Table 5. Band gap of some solids
Material	E_g (eV)
Na0.35K0.65AsSe2	2.01
K₃Cu₃Th₂S₇	2.49